GePtYb
Band gap: 0 eV

YbV₂BiO₈
Band gap: 2.6 eV